The conduction band of Cs3AuP2Se8 lies around 2.24 eV above its valence band. KAgPSe3 is a semiconductor whose band gap is 2.39 eV. Nb2P5 has no band gap: it is a metal. The accepted value for the band gap of Rb2AgPS4 is around 2.6 eV. TlBiP2S6 possesses a band gap of approximately 1.81 eV. CeORuP is a metallic conductor, and has no band gap.